What is the energy gap of zinc nitride fluoride? It is 2.8 eV. Ca₂InN is metallic, so its energy gap is 0 eV. Ba₃NaN is a metallic conductor, and has no energy gap. Take the energy gap of MnZn(GeN₂)₂ to be around 2.6 eV. Sr₃SbN is known to have an energy gap of around 1.15 eV. BaYSi₄N₇ exhibits an energy gap of approximately 4.9 eV. Gallium mononitride (GaN) is a wide-gap material with an energy gap of 3.4 eV. Ni₃CuN has no energy gap: it is a metal. It takes 2.8 eV to lift an electron across the energy gap of CaMg1.42Zn0.58N2. With an energy gap of 5.0 eV, Si₂Al₄O₄N₄ is a wide-gap material.